The bandgap is 2.3 eV for KBa2SnS4Cl, 0.9 eV for Cr2S3, 0.16 eV for BaFe2S3 and 0.35 eV for KFeS2.